PrFeO₃ is a semiconductor with a band gap of about 1.99 eV.

Another example is Pb2.2Sn0.8O4, with a band gap of 2.5 eV.

SrNb₂O₆ has a wider band gap (4.18 eV) than YbVO₄ (3.79 eV).

What is the band gap of Rb₂LiVO₄? It is 3.8 eV.

With a band gap of approximately 3.66 eV, Lu0.5Yb0.5VO4 is a wide-gap material.

Ni₃(PO₄)₂ has a band gap of approximately 4.74 eV.

Ba₃Sc₂Ag₂Se₂O₅ is characterized by a band gap of 2.58 eV.

The valence and conduction bands of PbSeO₃ are separated by approximately 3.17 eV.

UO₂'s band gap is 2.1 eV.